Lu0.5Er0.5VO4 exhibits a forbidden gap of approximately 3.68 eV. LuPd3 is metallic, so its forbidden gap is 0 eV. LuGa5Co is metallic, so its forbidden gap is 0 eV. LuN (E_g = 1.6 eV) is a semiconductor. The conduction band of LiLuF4 lies 11.0 eV above its valence band. LuBi has no forbidden gap: it is a metal. Ge10Lu5Rh4 has no forbidden gap: it is a metal. LuNiAl is metallic, so its forbidden gap is 0 eV. Ir3Lu is a metallic conductor, and has no forbidden gap. LiLu(MoO4)2 exhibits a forbidden gap of 3.58 eV.